Reported measurements

- B5.6C (R-3m): elastic constant C13 (measured) 63.5 GPa
- InPS4 (I-4): elastic constant C13 (measured) 26.6 GPa
- LiYF4 (I41/a): elastic constant C13 (measured) 52.6 GPa
- Mg(OH)2 (P-3m1, brucite, trigonal, 300 K): elastic constant C13 (measured) 12 GPa
- CrSi2 (P6222, hexagonal C40): elastic constant C13 (measured) 82.6 GPa
- GaN (P63mc, wurtzite, 0 K): elastic constant C13 (measured) 103.7 GPa
- Mn3Ge (P63/mmc, hexagonal): elastic constant C13 (measured) 14 GPa
- GaN0.99O0.01 (P63mc, doped, wurtzite, 293 K): elastic constant C13 (measured) 111 GPa
- GaN (P63mc, wurtzite, 303 K): elastic constant C13 (measured) 92 GPa
- C6H6 (Pbca, 250 K): elastic constant C13 (measured) 3.9 GPa
- NbSi2 (P6422): elastic constant C13 (measured) 88.3 GPa
- Bi (R-3m, 4.2 K): elastic constant C13 (measured) 25.4 GPa
- NaAl(SiO3)2 (C2/c): elastic constant C13 (measured) 71 GPa
- ZrSiO4 (I41/amd): elastic constant C13 (measured) 149.5 GPa
- SnO2 (P42/mnm): elastic constant C13 (measured) 155.5 GPa
- YAl3(BO3)4 (R32, 295 K): elastic constant C13 (measured) 97.5 GPa
- FeF2 (P42/mnm, 1.5 K): elastic constant C13 (measured) 93.04 GPa
- ZrSiO4 (I41/amd, 295 K): elastic constant C13 (measured) 152 GPa
- MgCO3 (R-3c): elastic constant C13 (measured) 61 GPa
- Fe2SiO4 (Pnma): elastic constant C13 (measured) 95.2 GPa
- Bi (R-3m, 290 K): elastic constant C13 (measured) 24.9 GPa
- BaClF (P4/nmm): elastic constant C13 (measured) 31.9 GPa
- NaAlSi3O8 (P-1): elastic constant C13 (measured) 30.4 GPa
- Mn2SiO4 (Pnma): elastic constant C13 (measured) 87.1 GPa